Na6Si3S8O exhibits a band gap of around 3.57 eV.

Cu1.96Zn0.99Ge0.28Si0.74Se4 exhibits a band gap of 1.86 eV.

LaRuSi3 is a metal, with no band gap.

Ba3SiSe5 has a 2.58 eV band gap.

LaSi5 has no band gap: it is a metal.

It takes about 4.68 eV to lift an electron across the band gap of Sr2Si5N8.